HfGe2 is a metal (Eg = 0 eV).

For RuGe, Eg = 0.15 eV.